SiMo₃
Gap: 0 eV

NdMo₆S₈
Gap: 0 eV

MoSe₂
Gap: 1.1 eV

GdMo₆Se₈
Gap: 0 eV

Ba₂Mo₁₅Se₁₉
Gap: 0 eV

Mo₂Re
Gap: 0 eV

InSbMoO₆
Gap: 2.9 eV

Mo₃Ru
Gap: 0 eV

Mo₆S₈Tb
Gap: 0 eV

MoP₂
Gap: 0 eV